KCuCe₂S₆ is characterized by an energy gap of around 1.8 eV. Take the energy gap of CsCu₂Br₃ to be approximately 3.89 eV. CuGa0.3Al0.7O2 is known to have an energy gap of 2.1 eV. Take the energy gap of Ag1.5Cu1.5PS4 to be approximately 2.37 eV.